For Ba₂ScTaO₆, Eg = 4.66 eV. BaSiN₂ (Eg = 4.1 eV) is a wide-gap material.